For MnP₄ (C2/c), E_g = 0.28 eV. Ba₂Mn₂Sb₂O possesses a bandgap of about 0.59 eV.